The conduction band of GeSnS3 lies approximately 2.23 eV above its valence band. Ti0.77Ge0.23O2 is known to have a forbidden gap of around 3.03 eV. Eg(Pb0.88Ge0.12Se) = 0.28 eV. How wide is the forbidden gap in KLaGeS4? It's 3.4 eV. Mo3Ge is a metallic conductor, and has no forbidden gap. EuPt4Ge12 has a forbidden gap of 0 eV. It is a metal.